RuSiTa has no band gap: it is a metal. For TaFe₂, the band gap is zero. (TaSe₄)₂I is a narrow-gap material with a band gap of approximately 0.26 eV. With a band gap of 4.7 eV, Sr₂YTaO₆ is a wide-gap material.